What is the band gap of CeVO4? It is approximately 1.8 eV.

The accepted value for the band gap of GaV4Se8 is 0.17 eV.